What is the band gap of BiSBr? It is approximately 1.88 eV. The band gap of NdS is 0 eV, as it is metallic. What is the band gap of AgBi₃S₅? It is about 0.6 eV. Mo₆S₃Br₆ is a semiconductor. Its band gap is approximately 1.64 eV. Na₈Pb₂(Ge₂S₆)₂ is characterized by a band gap of 2.43 eV. It takes approximately 2.05 eV to lift an electron across the band gap of Cs(SbS₂)₂. Another example is Cu₃DyS₃, with a band gap of about 1.6 eV. CsZnAgS₂ has a band gap of 2.12 eV. The band gap of ZnHg₃S₂Cl₄ is approximately 2.65 eV. CdAl₂S₄ has a band gap of approximately 4.2 eV.